Measured properties

compound & method & value [kbar] \\
\hline
V2O3 (C2/c, monoclinic antiferromagnetic insulator to corundum metal): pressure suppressing the antiferromagnetic insulating state in favour of the paramagnetic metal & experiment & 20 \\